Gap
- PbS0.5Se0.5: 0.33 eV
- PrMo6S8: 0 eV
- Cu1.10Ga1.09Ge0.91S4: 2.49 eV
- Ho2S3: 2.58 eV
- Cu2ZnSn0.3Ge0.7S4: 1.98 eV
- ReSeS: 1.39 eV